SrAl4 (I4/mmm): Wave vector eta of the incommensurate charge-density-wave modulation q = (0, 0, eta) with 20% of the Sr in SrAl4 replaced by Ba, raised from 0.097 in pure SrAl4 | measured | value 0.18 reciprocal lattice units (2 pi/c)